Some typical values of the bandgap are 8.7 eV for table salt, 2.62 eV for Na6Cd7S10, 0.1 eV for NaOsO3 and 5.9 eV for sodium iodide.